Bandgap
- antimony sulphoiodide: 1.84 eV
- KSrPS4: 3.92 eV
- bismuth disulfide: 1.1 eV
- NaInS0.5Se1.5: 2.48 eV
- LaTmS3: 1.6 eV
- Na8Sn2(Ge2S6)2: 2.06 eV
- Zn3(PS4)2: 3.3 eV
- Sr3GeOS4: 4.1 eV
- Ba3In2O5Cu2S1.5Se0.5: 1.65 eV
- RuS1.92: 1.29 eV